- NbRu (P4/mmm): Approximate temperature of the transition of NbRu from the tetragonal phase (stable above) to the beta'' phase (stable below), which is reported as either orthorhombic or monoclinic: value (experimental) 750 degC
- TiPd (Pm-3m): Martensite start temperature Ms of equiatomic TiPd: on cooling, the cubic CsCl-type (B2) phase begins to transform to orthorhombic B19 (Pmma), the low-temperature phase: value (experimental) 510 degC